The band gap in CsPbBr0.9Cl2.1 amounts to 2.72 eV.

For SnPbO3, $E_g$ = 2.8 eV.

The band gap of CsPb2Cl3.57Br1.43 is 4.1 eV.

For PbTe0.55Se0.35S0.1, $E_g$ = 0.32 eV.

The band gap of Na8Pb2(Ge2S6)2 is 2.43 eV.

The conduction band of tetracesium lead hexabromide lies 3.9 eV above its valence band.

Lead bismuth niobate (PbBi2Nb2O9) is a semiconductor. Its band gap is about 2.88 eV.

The valence and conduction bands of PbTb2Te4 are separated by 0.49 eV.

For K2Pb3C3O9F2, the band gap is about 4.32 eV.

Lead magnoniobate (Pb3MgNb2O9) ($E_g$ = 3.41 eV) is a wide-gap material.